Table 2. Band gap of some solids
Material	E_g (eV)
LiSrAlF₆	10.4
Sn₃PO₄F₃	4.31
BaZnBO₃F	5.56
BaBrF	8.3
Sn₃PO₅F	3.62
C₁₆H₂₂Br₆F₂N₂Sn	2.58